Table 2. Band gap of some solids
Material	Eg (eV)
Zn0.59Be0.41Se	3.64
Tl4GeSe4	1.6
barium titanium selenide (BaTiSe3)	0.2
Hg0.85Mn0.15Se	0.41